MnNi (P4/mmm, film, 300 K): Thickness above which near-equiatomic L1_0-like NiMn films on Cu(001) (c axis in the film plane) are antiferromagnetic at 300 K, so that the Neel temperature passes room temperature; thinner films show no such order at 300 K. Inferred from the raised coercivity of an adjacent Co layer by measurement -> value 8 monolayers